Experimental results

Ta5Ga3 (I4/mcm, powder) | experimental | formation enthalpy -226.4 kJ/mol
Co2MnGa (Fm-3m, powder, 298 K) | experimental | formation enthalpy -120 kJ/mol
Ce3Al (P63/mmc, give or take 0.02, at 300 K, by direct isoperibol calorimetry) | experimental | formation enthalpy -110 kJ/mol
LiHg3 (P63/mmc, 291 K) | experimental | formation enthalpy -112.1 kJ/mol
Mg6Pd (F-43m, Mg6Pd intermetallic) | experimental | formation enthalpy -189 kJ/mol
CaC2 (I4/mmm, 298 K) | experimental | formation enthalpy -61 kJ/mol
Ag2MoO4 (Fd-3m) | experimental | formation enthalpy -840.9 kJ/mol
Mo2N (I41/amd, at 298 K, by combustion calorimetry) | experimental | formation enthalpy -81.9 kJ/mol